Laboratory data

In the laboratory, Na7Al3O8 (P-1) shows a unit cell of 12.83 Å³ per atom.
In the laboratory, Fe3GeTe2 (P63/mmc, 295 K) shows a unit cell of a = 3.991 Å, c = 16.336 Å.
According to lab measurements, Ho2O3 (Ia-3) has a unit cell of a = 10.6 Å, 14.89 Å³ per atom.
According to lab measurements, Ce16.3Ta0.6Co68.9Cu14.2 (P6/mmm, CaCu5-type hexagonal) has a unit cell of a = 4.933 Å, c = 4.031 Å.